For BaNb2P2O11, the band gap is about 3.55 eV. The conduction band of barium divanadate lies 3.09 eV above its valence band.